Gap
- Mn3As2H26S8N10: 2.46 eV
- Li3AlN2: 4.4 eV
- Zn2NF: 2.8 eV
- Mn2As4H32S16N8: 2.31 eV